For Cs2ZnGe3Se8, the band gap is about 2.31 eV. Na2MnGe2Se6 has a wider band gap (1.93 eV) than Tl2HgGeSe4 (1.28 eV). Another example is Hg0.85Mn0.15Se, with a band gap of approximately 0.41 eV. AgBi(PSe3)2 is characterized by a band gap of 1.4 eV. HfSe3 is a semiconductor whose band gap is about 1.02 eV.